Table 9. Gap of some solids
Material	Eg (eV)
Mg2Ge	0.54
HgMg3	0
Li0.02Mg0.99Zr0.99N2	2.0
IrMn3	0
MnNb3S6	0
ZnMn2O4	1.7
MnP4 (C2/c)	0.28
DyMn2O5	1.78
BaMn2As2	0.86
Zn0.12Mn0.88Ga2Se4	2.65